Si (Fd-3m, diamond cubic, 300 K): third-order combination E1 = C111+2C112, earlier experiment (ref. 4) | lab-measured | value -1729 GPa
CaIrO3 (Cmcm): Volume compression up to about 8 GPa, as the zero-pressure bulk modulus K0 = -V dP/dV of a third-order Birch-Murnaghan fit (V0 = 226.38 Å3 per cell, K' = 2.3) | lab-measured | value 181 GPa
HgF2 (Fm-3m, powder): Pressure near which cubic fluorite HgF2 (Fm-3m) transforms, on compression, to the orthorhombic cotunnite-type phase, which then persists to 63 GPa | lab-measured | value 4.7 GPa
MgF2 (P42/mnm, 300 K): Pressure at which rutile-type MgF2 changes to the CaCl2-type (Pnnm) phase on compression at 300 K, from the appearance of the Ag soft Raman mode | lab-measured | value 9.9 GPa
InSe (R3m, Hall): Applied pressure by which the hole Hall mobility of p-type gamma-InSe, rising continuously under compression, has reached twice its ambient-pressure value | lab-measured | value 3.2 GPa
ZrO2 (P42/nmc, powder, 295 K): Zero-pressure bulk modulus B0 = -V dP/dV of tetragonal zirconia with 3 mol% Y2O3, from a third-order Birch-Murnaghan fit of volume against hydrostatic pressure (with B' = 6.4) | lab-measured | value 170 GPa
GaCuSe2 (I-42d): Pressure at which chalcopyrite (I-42d) CuGaSe2 transforms, in a first-order transition on compression, to the rock-salt structure with Cu and Ga disordered (not a cation-ordered tetragonal rock-salt cell) | lab-measured | value 14 GPa
TiO2 (P21/c, powder): Pressure at which baddeleyite-type (P21/c) TiO2 starts to form from rutile on room-temperature compression, with 10% of Ti replaced by Zr; undoped rutile starts at 12 GPa in earlier work, and the author judges the difference insignificant | lab-measured | value 11 GPa
Co3C (Pnma): Resistance of the Co3C unit-cell volume to all-round (not uniaxial) pressure, B0 = -V dP/dV at zero pressure; positive means the cell shrinks as pressure rises. Second-order Birch-Murnaghan fit (B0' fixed at 4) to cell volumes measured on decompression from 10.7 to 1.1 GPa | lab-measured | value 237 GPa
PtSe2 (P-3m1): Approximate pressure at which both the electrical resistance and the Raman linewidths of compressed PtSe2 show anomalies, ascribed to the type-II Dirac points vanishing and type-I points appearing | lab-measured | value 10 GPa
MgTa2O6 (P42/mnm, 295 K): Pressure above which trirutile MgTa2O6 undergoes its first phase transition on compression at room temperature, accompanied by softening of the internal nu11 (Eg) Raman mode; an approximate onset, reported as above 10 GPa | lab-measured | value 10 GPa
CdCr2O4 (Fd-3m, cubic normal spinel to high-pressure phase, 300 K): pressure-induced structural transition, from anomaly in crystal-field excitations | lab-measured | value 15 GPa
InCuS2 (I-42d): Pressure at which chalcopyrite CuInS2 transforms irreversibly to a cubic NaCl-type phase on compression | lab-measured | value 9.5 GPa
PrFe4P12 (Im-3, filled skutterudite): hidden-order semimetal to antiferromagnetic insulator | lab-measured | value 2 GPa
SnO2 (P42/mnm, powder): Pressure at which rutile SnO2 changes on compression to the CaCl2-type (Pnnm) structure, a second-order transition, under hydrostatic conditions | lab-measured | value 11.8 GPa
HfO2 (P21/c, powder): Approximate pressure of the transition from monoclinic (baddeleyite) HfO2 to the first orthorhombic phase on compression at room temperature | lab-measured | value 10 GPa